Cs₂Sn₂Br₃I₃ has a band gap of 1.56 eV.

Re₆S₈Br₂ is known to have a band gap of 1.7 eV.

For CsPbBr0.6Cl2.4, E_g = 2.79 eV.

Nickelous bromide is a wide-gap material whose band gap is around 3.5 eV.

Caesium bromide possesses a band gap of 7.3 eV.

Cs2SnBr4.25Cl1.75 is a wide-gap material with a band gap of around 3.33 eV.

Cesium hexabromotellurate(IV) (Cs₂TeBr₆) is known to have a band gap of 2.2 eV.

With a band gap of 3.53 eV, Cs₂AgBr₂I is a wide-gap material.

Hg₃Se₂Br₂ is a semiconductor with a band gap of about 2.22 eV.

Bismuth(I) bromide is a narrow-gap material. Its band gap is 0.22 eV.